Experimental results

composition, source, unit cell
Zr0.75Ti0.25Cr2 (P63/mmc), measured, "a = 5.085 Å, c = 8.224 Å"
Ba2Hg (I4/mmm), measured, "a = 4.2 Å, c = 15.19 Å, 44.66 Å³ per atom"
"NdMnSi (P4/nmm, powder)", measured, "a = 4.092 Å, c = 7.3 Å"
Ca3Ir4Ge4 (I-43m), measured, a = 7.582 Å
Al4Cu2O7 (F-43m), measured, "a = 8.09 Å, 10.18 Å³ per atom"
"RbGdSe2 (R-3m, 153 K)", measured, "a = 4.247 Å, c = 23.689 Å, 30.84 Å³ per atom"
"C6H9N4O3 (P-1, 294 K)", measured, 9.40 Å³ per atom
Li2CdSn (F-43m), measured, a = 6.727 Å
Fe0.42Pd0.58 (P4/mmm), measured, c = 3.74 Å
"CCl3 (Pnma, 10 K)", measured, "a = 11.168 Å, b = 9.985 Å, c = 6.31 Å, 21.99 Å³ per atom"
"ThTe2MoO9 (C2/c, 293 K)", measured, 14.87 Å³ per atom
"Eu2GeSe4 (P21, 295 K)", measured, "a = 6.964 Å, b = 7.055 Å, c = 8.4 Å"
"Cs3Sb2I9 (P63/mmc, powder)", measured, "a = 8.35 Å, c = 20.94 Å"
"BaThTe4 (C2/m, 100 K)", measured, b = 6.38 Å
Sr0.2Ca0.8RuO3 (Pnma), measured, "a = 5.523 Å, b = 7.714 Å, c = 5.419 Å"
"C10H16CoO10 (P-1, 293 K)", measured, 8.99 Å³ per atom
"NaAl(SO4)2 (C2/m, powder)", measured, "a = 7.901 Å, b = 5.003 Å, c = 7.12 Å"
"C8H2Cl2O3 (C2/c, 297 K)", measured, 13.32 Å³ per atom
CaSb10S6O10 (C2/c), measured, 19.86 Å³ per atom
MnAs2S2O4F12 (Fdd2), measured, "a = 15.068 Å, b = 17.916 Å, c = 9.212 Å, 14.80 Å³ per atom"
"Ge4Bi2Te7 (R-3m, powder)", measured, "a = 4.264 Å, c = 73.271 Å"
"Fe0.9Ir0.1Si (P213, 295 K)", measured, a = 4.51 Å
Zn2PHO5 (P21212), measured, "a = 8.099 Å, b = 8.325 Å, c = 5.966 Å, 11.17 Å³ per atom"
"KMnF4 (P21/c, 293 K)", measured, b = 7.644 Å
"Ba4EuRu3O12 (C2/m, powder)", measured, "a = 10.202 Å, b = 5.895 Å, c = 29.249 Å"
CeSe2O8 (Pbca), measured, "a = 9.174 Å, b = 13.74 Å, c = 9.748 Å, 13.96 Å³ per atom"
ZrCoGa (P63/mmc), measured, a = 5.103 Å
CsAlSi2O6 (I41/acd), measured, "a = 13.74 Å, c = 13.74 Å, 16.21 Å³ per atom"
Pb3MgNb2O9 (Pm-3m), measured, a = 4.04 Å
"CsSiP2O7F (P21, 200 K)", measured, 14.29 Å³ per atom
"LiBeH5CNF4 (C2/c, 293 K)", measured, 8.47 Å³ per atom
KNdP4O12 (P21), measured, 13.72 Å³ per atom